KMnCuTe2
Band-gap energy: 0.95 eV

K0.3MoO3
Band-gap energy: 0.15 eV

K4Nb6O17
Band-gap energy: 3.3 eV

KP15
Band-gap energy: 1.8 eV

KFeS2
Band-gap energy: 0.35 eV

K3Ta2S11
Band-gap energy: 2.21 eV

KHg2
Band-gap energy: 0 eV

K3Ta3B2O12
Band-gap energy: 4.0 eV

KThCuS3
Band-gap energy: 2.95 eV

K2HC3N3O3
Band-gap energy: 4.94 eV